For NaYbO₂, Eg = 4.5 eV. The gap of YbMo₆Se₈ is 0 eV, as it is metallic. The gap of YbC₆ is 0 eV, as it is metallic. Ytterbium dialuminide (YbAl₂) is a metallic conductor, and has no gap. YbNiSn has a gap of 0 eV. It is a metal. The valence and conduction bands of CsYbZnS₃ are separated by about 2.61 eV.